DyMn2O5
Bandgap: 1.78 eV

Cu3DyS3
Bandgap: 1.6 eV

ZnDy2S4
Bandgap: 3.1 eV

Dy4Ti(SeO)4
Bandgap: 0.31 eV